Pb9Sb22S42 has a 1.48 eV forbidden gap.

Pb0.6Ge0.4Se possesses a forbidden gap of 0.4 eV.

For V2PbO6, the forbidden gap is 2.6 eV.

Take the forbidden gap of CsPbCO3F to be around 4.15 eV.

The forbidden gap of PbTe is about 0.31 eV.

PbI2 ($E_g$ = 2.32 eV) is a semiconductor.

Tl4PbSe3 possesses a forbidden gap of 0.34 eV.

Pb2.2Sn0.8O4 is a semiconductor with a forbidden gap of 2.5 eV.

The valence and conduction bands of Na6Pb3(PS4)4 are separated by approximately 2.7 eV.

For CsPbBr1.2Cl1.8, $E_g$ = 2.65 eV.